The accepted value for the forbidden gap of Fe₁₀Ti₁₀O₃₅ is approximately 2.5 eV. Ti₄AlN₃ is a metallic conductor, and has no forbidden gap. TiO₂ (rutile) is a semiconductor with a forbidden gap of 3.0 eV. How wide is the forbidden gap in Hf0.3Ti0.7Se2? It's 0.1 eV. What is the forbidden gap of Na₂Ti₆O₁₃? It is 3.5 eV. What is the forbidden gap of Ti₂SC? It has none, as it is a metal. TiAl₃ is metallic, so its forbidden gap is 0 eV. TiIrSb is a semiconductor. Its forbidden gap is 2.4 eV. The forbidden gap is 3.03 eV in Ti0.77Ge0.23O2, against 2.8 eV in CdTiO₃.